What is the band gap of Bi₁₂SiO₂₀? It is 3.25 eV. It takes approximately 0.9 eV to lift an electron across the band gap of BiMnO₃. PtBiTe has a band gap of 0 eV. It is a metal. Take the band gap of BiRhO₃ to be around 1.3 eV. CuBi₂O₄ ($E_g$ = 1.75 eV) is a semiconductor. BaBiSe₃ is a semiconductor. Its band gap is 0.9 eV. BiPdSe is a metal, with no band gap. BiGdO₃ has a band gap of approximately 2.25 eV. Bi₂Te₃ is known to have a band gap of 0.15 eV. With a band gap of 2.0 eV, BiOBr0.875I0.125 is a semiconductor.